Dy2Be2SiO7 (P-421m, powder, 295 K) | measured | unit cell c = 4.769 Å
RbPH2O4 (P21/c) | measured | unit cell 13.69 Å³ per atom
CsCO2 (P21/c) | measured | unit cell 19.46 Å³ per atom
C20H12N4S2Se2 (P21/c, 101 K) | measured | unit cell a = 8.802 Å, b = 4.603 Å
CeFeH8C6N6O4 (Cmcm, 173 K) | measured | unit cell a = 7.381 Å, b = 12.784 Å, c = 13.619 Å, 12.36 Å³ per atom
LaOFeAs (P4/nmm, powder, tetragonal P4/nmm, 300 K) | measured | unit cell c = 8.723 Å
EuBiW2O9 (Pnma, 293 K) | measured | unit cell a = 32.295 Å, b = 5.652 Å, c = 3.985 Å, 13.99 Å³ per atom
H4CN (P21/c, 296 K) | measured | unit cell 6.74 Å³ per atom
C8H8ClN2O3 (P-1, 213 K) | measured | unit cell 10.87 Å³ per atom
Mg2P2O7 (P21/c, 296 K) | measured | unit cell 10.82 Å³ per atom
K3Ta3B2O12 (P-62m) | measured | unit cell a = 8.782 Å, c = 3.899 Å, 13.02 Å³ per atom
Li2Ce5Sn7 (P212121, 293 K) | measured | unit cell a = 6.277 Å, b = 13.838 Å, c = 17.466 Å, 27.09 Å³ per atom
K4FeH6C6N6O3 (Cc, 193 K) | measured | unit cell 14.10 Å³ per atom
K2MnSO4F3 (Pbcn) | measured | unit cell a = 10.77 Å, b = 8.45 Å, c = 7.26 Å, 15.02 Å³ per atom
Na0.8Ga4.8Ti1.2O10 (C2/m, powder, monoclinic beta-Ga2O3-type intergrowth, n = 6) | measured | unit cell a = 12.091 Å, b = 3.013 Å
Ba2Cd (I4/mmm) | measured | unit cell a = 4.272 Å, c = 15.2 Å, 46.23 Å³ per atom
Fe3H4O2F8 (C2/m) | measured | unit cell 11.03 Å³ per atom
Sn2Pd (I41/acd, tetragonal) | measured | unit cell a = 6.492 Å, c = 24.363 Å
TiIN (Pmmn) | measured | unit cell a = 3.515 Å, b = 3.941 Å
NbTe2 (C2/m, 295 K) | measured | unit cell a = 19.436 Å, b = 3.645 Å, c = 9.327 Å
La6Ni7Si4 (Pbcm, 295 K) | measured | unit cell a = 6.066 Å, b = 7.488 Å, c = 29.682 Å
CoH6C4O6 (P21/c, 20 K) | measured | unit cell 9.86 Å³ per atom
Er5Al3Ni3Ge4 (Pmmn, 295 K) | measured | unit cell a = 4.156 Å, b = 19.069 Å, c = 6.837 Å, 18.06 Å³ per atom
Ho3Ni2In4 (P-6, powder) | measured | unit cell a = 7.686 Å, c = 3.724 Å